Table 1. Band-gap energy of some solids
Material	$E_g$ (eV)
EuV₂BiO₈	2.64
europium(II) orthosilicate	2.5